The valence and conduction bands of Tl2GeTe5 are separated by 0.17 eV.

Sn1.03Te is a narrow-gap material whose band gap is approximately 0.21 eV.

The band gap of Pu2TeO2 is about 0.65 eV.

Tl4PbTe3 possesses a band gap of around 0.19 eV.

The accepted value for the band gap of GeTe is 0.7 eV.

What is the band gap of Zn2Te3O8? It is around 3.75 eV.

For Ta4Pd3Te16, the band gap is zero.

SiSbTe3 has a 0.6 eV band gap.

LiGa0.55In0.45Te2 has a band gap of 1.84 eV.

How wide is the band gap in Zn3V2TeO10? It's about 2.96 eV.